The accepted value for the band gap of Li2TiTeO6 is 3.67 eV.

The accepted value for the band gap of WO2Cl2 is 2.8 eV.